Some typical values of the bandgap are 7.21 eV for Sr2Mg(BO3)2 and 2.38 eV for MgY2S4.